AlSnBO4 (E_g = 3.73 eV) is a wide-gap material. What is the energy gap of SrSn(PO4)2? It is around 3.76 eV. The conduction band of ZnSnSb2 lies 0.4 eV above its valence band. Li2ZnSnS4 exhibits an energy gap of 2.87 eV. For SnS1.74Se0.26, the energy gap is 1.92 eV. Cs2SnCl5.11Br0.89 (E_g = 4.42 eV) is a wide-gap material.